BaNbO₂N is a semiconductor. Its gap is about 1.7 eV.

NiC₂(SN)₂ exhibits a gap of 2.5 eV.